The valence and conduction bands of Li2Mg2Ge2S6 are separated by 3.18 eV. Consider Li4GeS4, which has a band gap of about 4.13 eV. Ba3GeTeS4 has a 2.5 eV band gap. PtGe2 is a metal (Eg = 0 eV). Ca3GeO is characterized by a band gap of approximately 0.8 eV. GeSe is characterized by a band gap of 1.16 eV. ScGe2 has a band gap of 0 eV. It is a metal. Mo3Ge is metallic, so its band gap is 0 eV. The accepted value for the band gap of CuInGeSe4 is 1.26 eV. The band gap of Ge10Ir4Y5 is 0 eV, as it is metallic.